Ga0.75In0.25Sb
Energy gap: 0.5 eV

CuInS0.8Se1.2
Energy gap: 1.09 eV

CeNiIn₄
Energy gap: 0 eV

Na₂In₂GeS₆
Energy gap: 3.17 eV

thallium indium disulfide (TlInS₂)
Energy gap: 2.2 eV

Ga0.938In0.062As0.059Sb0.941
Energy gap: 0.64 eV

La₄InSbS₉
Energy gap: 2.07 eV

barium indium oxide
Energy gap: 2.94 eV

CdIn₂Se₄ (α)
Energy gap: 1.51 eV

indium germanate
Energy gap: 4.43 eV